Values from experiment

Task: give the experimental result for Mo5Si3 (I4/mcm).
Answer: elastic constant C44 110 GPa

Q: What elastic constant C44 has been measured for SrF2 (Fm-3m, 298 K)?
A: 31.9 GPa.